Band gap
- CoBi3: 0 eV
- Co2MnSi: 0 eV
- CoAl: 0 eV
- CoCr2O4: 2.5 eV
- CeCo12B6: 0 eV
- C2CoTh: 0 eV
- Mg2CoH5: 2.0 eV
- CrB: 0 eV
- GdCrO3: 3.21 eV
- CuCr2S4: 0 eV